According to lab measurements, TlUF6 (C2/m, powder, 295 K) has a unit cell of b = 8.04 Å.
In the laboratory, Cr1.7Mo0.3GaC (P63/mmc, 295 K) shows a unit cell of a = 2.91 Å, c = 12.7 Å.
In the laboratory, Mn4Ta2O9 (P-3c1, powder, 295 K) shows a unit cell of a = 5.33 Å, c = 14.34 Å.
In the laboratory, Ge0.25Sn0.75Sb2Te4 (R-3m, 21R layered trigonal, hexagonal setting) shows a unit cell of a = 4.29 Å, c = 41.49 Å.
According to lab measurements, Li2SiS3 (Cmc21, 300 K) has a unit cell of a = 11.66 Å, b = 6.74 Å, c = 5.93 Å.
According to lab measurements, TbB4 (P4/mbm) has a unit cell of a = 7.12 Å, c = 4.03 Å, 10.2 Å³ per atom.
In the laboratory, C11H7AuClN (C2/c, 123 K) shows a unit cell of a = 38.28 Å, b = 3.94 Å, c = 13.18 Å.
In the laboratory, C6H8O3N2S (P21/c, 295 K) shows a unit cell of 9.5 Å³ per atom.
According to lab measurements, Ti0.8Nb0.2S2 (P-3m1) has a unit cell of a = 3.4 Å, c = 5.73 Å.
In the laboratory, CuH8C4N2Cl2O4 (C2/c, 150 K) shows a unit cell of 10.6 Å³ per atom.
In the laboratory, HfC (Fm-3m, powder) shows a unit cell of a = 4.64 Å.
According to lab measurements, FeCuO2 (R-3m, powder) has a unit cell of a = 3.03 Å, c = 17.17 Å.
According to lab measurements, Li8P2S (Fm-3m, disordered anti-fluorite solid solution, 296 K) has a unit cell of a = 5.96 Å.
According to lab measurements, EuAg5 (P6/mmm) has a unit cell of a = 5.62 Å, c = 4.64 Å, 21.2 Å³ per atom.
According to lab measurements, Fe4Bi2O9 (Pbam) has a unit cell of a = 7.91 Å, b = 8.43 Å, c = 6 Å, 13.3 Å³ per atom.
According to lab measurements, GdFeO3 (Pnma, powder) has a unit cell of c = 5.32 Å.
According to lab measurements, Ta0.5V0.5B2 (P6/mmm) has a unit cell of a = 3.04 Å, c = 3.16 Å.
According to lab measurements, C18H11Br (P21/c, 293 K) has a unit cell of 10.6 Å³ per atom.
According to lab measurements, V2HgO6 (Pbca, 293 K) has a unit cell of a = 4.94 Å, b = 14.46 Å, c = 5.9 Å, 11.7 Å³ per atom.
In the laboratory, LaSb5O12 (R-3m, 293 K) shows a unit cell of a = 7.27 Å, c = 16.47 Å, 14.0 Å³ per atom.
According to lab measurements, CN3ClO6 (P21/c, 100 K) has a unit cell of 13.4 Å³ per atom.
In the laboratory, TcBr3 (Pmmn, 149 K) shows a unit cell of a = 5.98 Å, b = 11.06 Å, c = 6.39 Å, 26.4 Å³ per atom.
In the laboratory, Li2PtO3 (C2/m) shows a unit cell of c = 5.11 Å.
In the laboratory, Nb3In (Pm-3n) shows a unit cell of a = 5.3 Å, 18.6 Å³ per atom.
According to lab measurements, Na2PtO3 (C2/c) has a unit cell of 11.2 Å³ per atom.
In the laboratory, Ta2MnO6 (Pbcn) shows a unit cell of a = 14.42 Å, b = 5.75 Å, c = 5.08 Å, 11.7 Å³ per atom.
According to lab measurements, C5H8P2O7S2 (C2/c, 100 K) has a unit cell of 10.6 Å³ per atom.
In the laboratory, CuHgH13C6N5Cl2 (C2/c, 293 K) shows a unit cell of 11.5 Å³ per atom.
According to lab measurements, B2Os (Pmmn) has a unit cell of a = 2.87 Å, b = 4.68 Å, c = 4.1 Å, 9.2 Å³ per atom.
According to lab measurements, (NH4)2Cr2O7 (C2/c) has a unit cell of a = 13.26 Å, b = 7.54 Å, c = 7.74 Å.
According to lab measurements, H5C4IN2O (P-1, 296 K) has a unit cell of 12.4 Å³ per atom.
According to lab measurements, Te0.821Se0.179 (P3221, nanostructure) has a unit cell of c = 5.77 Å.